Bandgap
- burnt lime: 7.0 eV
- Na6Si3S8O: 3.57 eV
- Tm(IO3)3: 4.1 eV
- barium yttrium niobate (Ba2YNbO6): 3.8 eV